Experimental results

As measured, Si4P4Ru (P1, powder, diffuse reflectance) is found to have a band gap of 1.9 eV.

Sn0.94Bi0.06Se (Pnma, nanostructure, diffuse reflectance) was studied experimentally, and its band gap equals 0.75 eV.

NiO (Fm-3m, film, UV-Vis-NIR absorption edge) was studied experimentally, and its band gap equals 3.54 eV.

As measured, SnSe (Pnma, nanostructure, diffuse reflectance) is found to have a band gap of 0.92 eV.

Nb2SnO6 (C2/c) was studied experimentally, and its band gap equals 2.4 eV.

HfS2 (P-3m1, transmittance and thermoreflectance, 300 K) was studied experimentally, and its band gap equals 2.02 eV.

Li2CdGeS4 (Pmn21, powder, diffuse reflectance) was studied experimentally, and its band gap equals 3.05 eV.

As measured, GaAs (F-43m, zincblende, photoluminescence, 77 K) is found to have a band gap of 1.51 eV.

As measured, MgFe4NiO8 (Fd-3m, UV-visible spectroscopy) is found to have a band gap of 1.92 eV.

Zn0.918Cd0.082Te (F-43m, film, optical absorption edge) was studied experimentally, and its band gap equals 2.22 eV.

As measured, LaOBiS2 (P4/nmm, powder, tetragonal layered, CeOBiS2 type, diffuse reflectance) is found to have a band gap of 1.0 eV.

As measured, Ni0.88Fe0.12O (R-3m, film, optical transmittance) is found to have a band gap of 3.68 eV.

Ti2O3 (R-3c, corundum, optical conductivity) was studied experimentally, and its band gap equals 0.2 eV.

As measured, GeBi4Te7 (P-3m1, layered, alternating Bi2Te3 quintuple and GeBi2Te4 septuple layers, PbBi4Te7 type, ARPES, 23 K) is found to have a band gap of 0.17 eV.

As measured, Zn(CrSe2)2 (Fd-3m, optical, 295 K) is found to have a band gap of 1.3 eV.

Cu0.55Ag0.4InTe2 (I-42d, powder optical absorption, 295 K) was studied experimentally, and its band gap equals 0.89 eV.

As measured, Ti0.984Gd0.016O2 (I41/amd, nanostructure, UV-vis) is found to have a band gap of 3.2 eV.

AgBi(PS3)2 (P-1, powder, diffuse reflectance, 295 K) was studied experimentally, and its band gap equals 1.7 eV.

Sb2WO6 (P-1, nanostructure, UV-vis absorption edge of a suspension) was studied experimentally, and its band gap equals 2.42 eV.

TiO2 (I41/amd, film, anatase, UV-visible absorption) was studied experimentally, and its band gap equals 3.22 eV.

As measured, LiZnAs (F-43m, optical absorption edge, 300 K) is found to have a band gap of 1.51 eV.

As measured, Bi0.92Sb1.08Te3 (R-3m, infrared (FTIR) transmission spectroscopy) is found to have a band gap of 0.21 eV.

As measured, HgCr2Se4 (Fd-3m, ARPES, 20 K) is found to have a band gap of 0.3 eV.

As measured, AlIn3P4 (P63mc, cathodoluminescence, 300 K) is found to have a band gap of 2.05 eV.